Some typical values of the band gap are 1.63 eV for CsAgSe4, 0.32 eV for Y4Ti(SeO)4, 0.97 eV for Ag8SiSe6, 2.31 eV for Ba2YInSe5, 2.06 eV for Cu3PS3Se, 1.88 eV for Pb2P2Se6, 0 eV for BaMo6Se8, 1.03 eV for Hg0.316Cd0.684Se, 0.28 eV for Pb0.975Na0.025Se0.5S0.25Te0.25 and 2.5 eV for Cu2OSeO3.